For cesium titanium(IV) bromide (Cs2TiBr6), $E_g$ = 1.8 eV.

BaCsFe4As4 is a metal ($E_g$ = 0 eV).

What is the band gap of CsBaAsS4? It is 2.91 eV.

It takes about 3.51 eV to lift an electron across the band gap of cesium nickel trichloride.

The band gap in Cs2AgTlCl6 amounts to about 1.96 eV.

$E_g$(cesium hexaiodotitanate) = 1.02 eV.

The conduction band of caesium telluride (Cs2Te) lies 3.3 eV above its valence band.

Cesium antimony bromide (Cs3Sb2Br9) has a band gap of 2.36 eV.

$E_g$(C4H19Cs19Hg7N4Se19) = 2.1 eV.

The band gap of CsCdInTe3 is 1.78 eV.